Band gap
- CsSnBrCl2: 2.42 eV
- dicesium uranium hexachloride: 3.17 eV
- Cs2SnI0.43Cl5.57: 3.32 eV
- KZn2BO3Cl2: 6.39 eV
- CsPbBr1.5Cl1.5: 2.72 eV
- Berthollet's salt: 8.0 eV
- TlHgCl3: 2.74 eV
- BaCoSO: 1.3 eV
- CoSn3: 0 eV
- CoLa3: 0 eV